Going from Pb₄SeBr₆ to Pb₂Se₂O₇, the band gap rises from 1.6 eV to 3.49 eV. The conduction band of CuLaPbS₃ lies 1.5 eV above its valence band. The conduction band of lead(II) selenite lies 3.17 eV above its valence band. The valence and conduction bands of RbPb₂Br₄I are separated by around 2.94 eV. PbO (tetragonal) (E_g = 1.9 eV) is a semiconductor.